Ce2TeO2 ($E_g$ = 2.1 eV) is a semiconductor.

CeIn3 is a metallic conductor, and has no band gap.

The band gap of CeSb2 is 0 eV, as it is metallic.

The valence and conduction bands of CeRu4As12 are separated by approximately 0.1 eV.

The band gap of CePt is 0 eV, as it is metallic.

CeCo3B2 is a metal ($E_g$ = 0 eV).